CoLa3 has no band gap: it is a metal. CoSb2 has a 0.17 eV band gap. CoP3 is known to have a band gap of 0.43 eV. The band gap of SrCo2Al9 is 0 eV, as it is metallic. What is the band gap of EuCo2P2? It has none, as it is a metal. YbIn5Co is a metal, with no band gap. Lu2CoGa8 has a band gap of 0 eV. It is a metal. The accepted value for the band gap of Mg2CoH5 is 2.0 eV. U2Co3Si5 has a band gap of 0 eV. It is a metal. For Co2Nb, the band gap is zero.